RhTeCl has a 0.7 eV band gap.

Rh is metallic, so its band gap is 0 eV.